Values from experiment

formula	value (experimental) [K/GPa]
NaAsF6 (R-3): Slope with hydrostatic pressure, dTt/dP, of the temperature (near room temperature) at which rhombohedral R-3 NaAsF6 turns cubic on heating; positive means that compression raises the transition temperature and stabilises the rhombohedral phase	310
CuBr2 (C2/m, powder): Slope of the Néel temperature (spiral antiferromagnetic order, 73.5 K at ambient pressure) with hydrostatic pressure up to about 1 GPa (positive means it rises on compression)	21.9
B6O (R-3m): Approximate slope of the congruent melting temperature with pressure, dTm/dP (positive: melting point rises), between 4.3 GPa (about 2620 K) and 5.8 GPa (2710 ± 40 K)	60